{"formula": "RbZnVF6 (Pnma, 298 K)", "source": "experimental", "unit cell": "b = 7.34 Å"}
{"formula": "MgH4Cl2O2 (C2/m, powder)", "source": "experimental", "unit cell": "a = 7.39 Å, b = 8.55 Å, c = 3.65 Å"}
{"formula": "Tm6ReO12 (R-3)", "source": "experimental", "unit cell": "a = 9.7 Å, c = 9.21 Å, 13.2 Å³ per atom"}
{"formula": "Gd3Mg0.5SiS7 (P63)", "source": "experimental", "unit cell": "a = 9.96 Å, c = 5.63 Å"}
{"formula": "Na3NdB2O6 (P21/c)", "source": "experimental", "unit cell": "12.4 Å³ per atom"}
{"formula": "Al(VS2)4 (F-43m)", "source": "experimental", "unit cell": "a = 9.69 Å"}
{"formula": "SrSmCuS3 (Pnma, 298 K)", "source": "experimental", "unit cell": "a = 10.43 Å, b = 3.99 Å, c = 12.93 Å, 22.4 Å³ per atom"}
{"formula": "VCo2Sn (Fm-3m)", "source": "experimental", "unit cell": "a = 5.99 Å, 13.5 Å³ per atom"}
{"formula": "PH10C3NO3 (P21, 150 K)", "source": "experimental", "unit cell": "8.5 Å³ per atom"}
{"formula": "CeMnGe (P4/nmm)", "source": "experimental", "unit cell": "c = 7.39 Å"}
{"formula": "La2NiO4 (Cmce)", "source": "experimental", "unit cell": "a = 5.46 Å, b = 12.56 Å, c = 5.5 Å, 13.5 Å³ per atom"}
{"formula": "Re3Se7Br7 (P31c)", "source": "experimental", "unit cell": "a = 9.48 Å, c = 23.8 Å, 27.2 Å³ per atom"}
{"formula": "Ce2MnN3 (Immm)", "source": "experimental", "unit cell": "a = 3.44 Å, b = 3.75 Å, c = 12.46 Å, 13.4 Å³ per atom"}
{"formula": "Bi2Te2.7Se0.3 (R-3m, rhombohedral tetradymite type, hexagonal setting)", "source": "experimental", "unit cell": "a = 4.36 Å, c = 30.36 Å"}
{"formula": "TlErP2Se6 (P21, powder, 293 K)", "source": "experimental", "unit cell": "a = 6.73 Å"}
{"formula": "HoSnPt (P-62m)", "source": "experimental", "unit cell": "a = 7.42 Å, c = 3.97 Å, 21.0 Å³ per atom"}
{"formula": "Cs2P3 (Fmmm)", "source": "experimental", "unit cell": "c = 15 Å"}
{"formula": "Cu2H3C3I2N3 (Cmc21, 150 K)", "source": "experimental", "unit cell": "a = 15.38 Å, b = 7.72 Å, c = 6.91 Å, 15.8 Å³ per atom"}
{"formula": "ReSbOF9 (P21/c)", "source": "experimental", "unit cell": "14.7 Å³ per atom"}
{"formula": "Ag2MgScF7 (Imma, powder)", "source": "experimental", "unit cell": "a = 7.43 Å, b = 10.52 Å, c = 7.78 Å"}
{"formula": "CuH5C3SBrN3 (P21/c, 100 K)", "source": "experimental", "unit cell": "12.5 Å³ per atom"}
{"formula": "Tb2CuTe2(SO7)2 (P-1, 298 K)", "source": "experimental", "unit cell": "a = 5.19 Å, b = 7.87 Å, c = 8.17 Å"}
{"formula": "YbIn4Au2 (P21/m, 293 K)", "source": "experimental", "unit cell": "22.7 Å³ per atom"}
{"formula": "NdU3P2O22 (P21/c)", "source": "experimental", "unit cell": "16.3 Å³ per atom"}
{"formula": "ZrO2 (P21/c, 298 K)", "source": "experimental", "unit cell": "11.7 Å³ per atom"}
{"formula": "U2TeO2 (I4/mmm)", "source": "experimental", "unit cell": "c = 12.56 Å"}
{"formula": "CuTi1.7Mn0.3S4 (Fd-3m, 295 K)", "source": "experimental", "unit cell": "a = 10.04 Å"}
{"formula": "NaSc1.5Sb0.5O4 (Pnma, 298 K)", "source": "experimental", "unit cell": "a = 9.45 Å, b = 3.13 Å, c = 11.14 Å"}
{"formula": "GdCrO3 (Pnma)", "source": "experimental", "unit cell": "a = 5.51 Å, b = 7.6 Å, c = 5.31 Å, 11.1 Å³ per atom"}
{"formula": "Al2Cu0.6Zn0.4O4 (Fd-3m)", "source": "experimental", "unit cell": "a = 8.06 Å"}
{"formula": "VPt9 (Fm-3m)", "source": "experimental", "unit cell": "a = 3.9 Å"}
{"formula": "ErTlPd (P-62m)", "source": "experimental", "unit cell": "a = 7.72 Å, c = 3.7 Å, 21.2 Å³ per atom"}